Table 1. Energy gap of some solids
Material	Eg (eV)
Gd₂SeO₂	3.6
Gd₃Ga₃Al₂O₁₂	5.96
Gd1.05Sc0.95Se3	1.2
Gd₄Ti(SeO)₄	0.38
gadolinium disilicide (GdSi₂)	0
Gd₃WO₆Cl₃	3.65